Values from experiment

When C6H3N2 (P21/c, 120 K) is measured, the unit cell is 11.00 Å³ per atom.
When C10H22 (P-1, 150 K) is measured, the unit cell is a = 4.174 Å, b = 4.724 Å, c = 13.507 Å.
Researchers measured CaGeO3 (P-1) and found that its unit cell is a = 7.269 Å, b = 7.526 Å, c = 8.094 Å.
Researchers measured GdMn0.97Fe0.03O3 (Pnma, doped, orthorhombic perovskite, Pnma setting) and found that its unit cell is b = 7.438 Å, c = 5.314 Å.
When Rb3Ge4Au (Pmmn) is measured, the unit cell is a = 6.894 Å, b = 12.421 Å, c = 6.107 Å.
Researchers measured Zn5Te2Se3 (F-43m, 200 nm) and found that its unit cell is a = 5.84 Å.
When CrO3 (Ama2) is measured, the unit cell is a = 5.743 Å, b = 8.557 Å, c = 4.789 Å, 14.71 Å³ per atom.
Researchers measured YCuP2 (Cmme) and found that its unit cell is a = 5.289 Å, b = 5.346 Å, c = 9.692 Å, 17.13 Å³ per atom.
Researchers measured PaO (Fm-3m) and found that its unit cell is a = 4.961 Å, 15.26 Å³ per atom.
Researchers measured YbAl20Cr2 (Fd-3m, 293 K) and found that its unit cell is a = 14.473 Å, 16.48 Å³ per atom.
When H6C3Br2O (C2/c, 200 K) is measured, the unit cell is 14.02 Å³ per atom.
When Cu3SbSe3 (Pnma, powder) is measured, the unit cell is a = 7.981 Å, b = 10.604 Å, c = 6.834 Å.
Researchers measured KTb(MoO4)2 (Pbcn, orthorhombic layered, Pbcn setting, 100 K) and found that its unit cell is a = 5.083 Å, b = 18.127 Å, c = 7.987 Å.
When Cs2H2PtC4N4O (P61) is measured, the unit cell is a = 9.709 Å, c = 19.343 Å, 18.80 Å³ per atom.
When Be2BHO4 (Pbca) is measured, the unit cell is a = 4.43 Å, b = 9.776 Å, c = 12.194 Å, 8.25 Å³ per atom.
When Pb0.99Mn0.01S (Fm-3m, film) is measured, the unit cell is a = 5.96 Å.
Researchers measured CaAl2Si2H4O10 (Pna21, 110 K) and found that its unit cell is a = 13.094 Å, b = 8.762 Å, c = 5.855 Å, 8.84 Å³ per atom.
Researchers measured YbV4O8 (P21/c, 8 K) and found that its unit cell is 10.68 Å³ per atom.
Researchers measured Ni(ReO4)2 (P-3m1, 295 K) and found that its unit cell is a = 5.672 Å.
When Ti1.86V0.14O3 (R-3c) is measured, the unit cell is a = 5.109 Å, c = 13.812 Å.
Researchers measured ZrSi2 (Cmcm, powder) and found that its unit cell is a = 3.698 Å, b = 14.761 Å, c = 3.665 Å.
When Ag0.97Cu0.03CrSe2 (R3m) is measured, the unit cell is a = 3.683 Å, c = 21.237 Å.
When CaCdSn (P-62m) is measured, the unit cell is a = 7.632 Å, c = 4.7 Å.
Researchers measured NdU3P2O22 (P21/c) and found that its unit cell is 16.33 Å³ per atom.